Ti0.995V0.005O2 (E_g = 3.21 eV) is a wide-gap material. V₃Al is a metal (E_g = 0 eV). TmVO₄'s energy gap is around 3.7 eV. Mg₂YVO₆ is a semiconductor. Its energy gap is 2.9 eV.